| Material | Eg (eV) |
|---|---|
| CeZn3P3 | 0.37 |
| ZnPS3 | 3.4 |
| Sn3PO5F | 3.62 |
| Cu6PS5Br | 2.2 |